Laboratory data

- TbAs (Fm-3m, at a low temperature, by neutron diffraction): direction of the moments (measured) along [111]
- EuZn2As2 (P-3m1, at 4 K, by neutron diffraction, on a single crystal): direction of the moments (measured) in the basal plane
- GdIr2Si2 (I4/mmm, of the Gd moments, for Gd): direction of the moments (measured) in the basal plane
- FeSn (P6/mmm): direction of the moments (measured) in the basal plane
- EuGa4 (I4/mmm, at 4.2 K, by zero-field NMR, on a powder): direction of the moments (measured) in the basal plane
- Sr3NiRhO6 (R-3c, at 5 K, by neutron diffraction, on a powder): direction of the moments (measured) along c
- GdCu (Pm-3m, with k = (1/2, 1/2, 0), by neutron diffraction, on a powder): direction of the moments (measured) along [001]
- Cu2Si2Tb (I4/mmm, of the Tb moments, at 4.2 K, by neutron diffraction, on a powder, for Tb): direction of the moments (measured) in the basal plane
- Ba3NbFe3Si2O14 (P321, by neutron scattering): direction of the moments (measured) in the basal plane
- MnPSe3 (R-3, at 15 K, by neutron diffraction, on a powder): direction of the moments (measured) in the basal plane
- BaCr2As2 (I4/mmm, at 2 K, by neutron diffraction, on a powder): direction of the moments (measured) along c
- SrMn2Sb2 (P-3m1, from the magnetic susceptibility's anisotropy, on a single crystal): direction of the moments (measured) in the basal plane